Task: give the experimental result for Sr2CuTeO6 (I4/m, polycrystal, calorimetric).
Answer: Debye temperature 381 K

Q: What Debye temperature has been measured for KMnCuTe2 (I4/mmm, calorimetric)?
A: 182 K.

Q: What Debye temperature has been measured for Ni2.40Ge1.01Te2 (P63/mmc, calorimetric)?
A: 224 K.

Q: What Debye temperature has been measured for PtBi2 (Pa-3, cubic beta phase, calorimetric)?
A: 199 K.

Task: give the experimental result for Mo0.6Re0.4 (Im-3m, calorimetric).
Answer: Debye temperature 340 K

Task: give the experimental result for ZnTe (F-43m, elastic).
Answer: Debye temperature 225 K

Task: give the experimental result for NbCr2 (Fd-3m).
Answer: Debye temperature 454 K

Q: What Debye temperature has been measured for LaNi5 (P6/mmm, calorimetric)?
A: 341 K.

Q: What Debye temperature has been measured for BaRh2P2 (I4/mmm, polycrystal, calorimetric)?
A: 268 K.

Task: give the experimental result for Rh (Fm-3m, from the low-temperature heat capacity, on a sample of 99.98% purity).
Answer: Debye temperature 478 K

Q: What Debye temperature has been measured for CaBi2 (Cmcm, orthorhombic ZrSi2 type, calorimetric)?
A: 157 K.